The band gap is 0 eV for CeRu3B2, 0.25 eV for praseodymium ruthenate (Pr2Ru2O7), 1.36 eV for RuS1.95, 0.8 eV for ruthenium diarsenide, 0.3 eV for Al2Ru, 0 eV for VRu, 0.9 eV for ruthenium diselenide, 1.29 eV for RuS1.92, 1.38 eV for RuS1.96 and 0.2 eV for RuSi0.5Ge0.5.